| Material | Band gap (eV) |
|---|---|
| CsB3O5 | 7.42 |
| Cs2SnCl2.68Br3.32 | 3.55 |